The band gap is 2.9 eV for InSbMoO6, 0.38 eV for ScNiSb, 2.65 eV for Mn(SbO2)2, 2.36 eV for Ca2Sb2O2S3, 0 eV for YbOs4Sb12 and 0 eV for SbTa3.